## NaV2O5 (Pmmn)
Measured results
highest zone-centre phonon: 969 cm⁻¹

## NbP (I41md)
Measured results
highest zone-centre phonon: 391 cm⁻¹

## LuMnO3 (P63cm)
Measured results
highest zone-centre phonon: 689 cm⁻¹

## Li2CO3 (C2/c, powder)
Measured results
highest zone-centre phonon: 1468 cm⁻¹

## GaAs (F-43m, nanostructure)
Measured results
highest zone-centre phonon: 267.8 cm⁻¹

## PbWO4 (I41/a, scheelite, 300 K)
Measured results
highest zone-centre phonon: 906 cm⁻¹

## Zn(CN)2 (Pn-3m)
Measured results
highest zone-centre phonon: 2221 cm⁻¹

## C5H6N4O (P21, powder)
Measured results
highest zone-centre phonon: 3437 cm⁻¹